Table 7. Gap of some solids
Material	E_g (eV)
Te2V2O9	2.0
Li2MnO3	2.17
Ca3Ti2O7	3.94
Lu2SiO5	6.6
WO3	2.7
PbBi2Nb2O9	2.88